Consider sodium bismuthate, which has an energy gap of 2.6 eV.

NaCu2O2 is known to have an energy gap of approximately 2.25 eV.

The conduction band of sodium tantalate lies 4.0 eV above its valence band.

The energy gap of Na4SnSe4 is about 2.17 eV.